What is the gap of KCeSe4? It is around 1.59 eV.

SnZrSe3 has a 1.07 eV gap.

MnGa2Se4 is a semiconductor with a gap of 2.5 eV.

SeTh is a metal (Eg = 0 eV).